UPt has a band gap of 0 eV. It is a metal.

Nb5OPt3 has no band gap: it is a metal.

SrPt2Bi2 is a metallic conductor, and has no band gap.

The band gap of BiPt is 0 eV, as it is metallic.

GePtYb is a metallic conductor, and has no band gap.

Mo3Pt is a metallic conductor, and has no band gap.

PtZr has no band gap: it is a metal.

The band gap of LaPt2Si2 is 0 eV, as it is metallic.

BaPt4Ge12 has no band gap: it is a metal.

For Pt5Th, the band gap is zero.